K2Hg3Ge2S8 is a semiconductor. Its bandgap is about 2.7 eV. For NiS, Eg = 0.15 eV. The bandgap of SrY2S4 is 3.1 eV. Pb5S2I6 is a semiconductor whose bandgap is 1.8 eV. The conduction band of LaBS3 lies about 3.18 eV above its valence band. With a bandgap of approximately 3.51 eV, Li2Ga2GeS6 is a wide-gap material.